The conduction band of Hf3Fe(CuS4)2 lies 0.22 eV above its valence band.

Take the band gap of CuAlGaO4 to be about 1.87 eV.

$E_g$(Cu2Sn3S7) = 0.93 eV.

The band gap in CuAl0.75Ga0.25O2 amounts to 3.17 eV.